When NaCNO (R3m) is measured, the unit cell is a = 3.575 Å, c = 15.099 Å, 13.93 Å³ per atom.